Cu₅Zn₈ is a metal, with no bandgap. Consider RbHfCuSe₃, which has a bandgap of 1.2 eV. For CuSm₃GeS₇, the bandgap is approximately 2.29 eV. CuTe₂I is a semiconductor. Its bandgap is 1.2 eV. Another example is Cu0.59Ga0.575Ge0.42S2, with a bandgap of about 2.41 eV. For CuBi(WO₄)₂, Eg = 1.8 eV. The valence and conduction bands of Cu₆Ge₆O₂₄H₁₂ are separated by 3.76 eV. Another example is RbCuTeS₃, with a bandgap of about 1.95 eV. Cu₂O is a semiconductor with a bandgap of 2.1 eV. For RbTb₂CuSe₄, Eg = 1.62 eV.